Table 3. Band gap of some solids
Material	$E_g$ (eV)
Zn5CdSe6	2.43
Zn0.07Cd0.93S	2.5
cadmium thiogermanate	2.52
Cd3Mg	0